The accepted value for the gap of yttrium aluminum garnet is 6.5 eV. The gap in SrNb2V2O11 amounts to 2.01 eV. How wide is the gap in praseodymium chromite? It's 3.2 eV. Nb5OPt3 has a gap of 0 eV. It is a metal.